Hg3Te2Cl2
Band gap: 2.63 eV

Li2TiTeO6
Band gap: 3.67 eV

lanthanum tritelluride (LaTe3)
Band gap: 0 eV

thulium monotelluride (TmTe)
Band gap: 0.3 eV